Values from experiment

| compound | value [% of Au atoms], lab-measured |
|---|---|
| LiNbO3 (R3c): Approximate share of Au atoms displaced off the threefold c axis (probably at tetrahedral sites, though small Au clusters aren't excluded) in Au-implanted, annealed LiNbO3 with Au/Nb about 0.005; the rest lie on the c axis, spread over several sites along the Nb, Li and vacancy strings rather than on the Li site alone | 20 |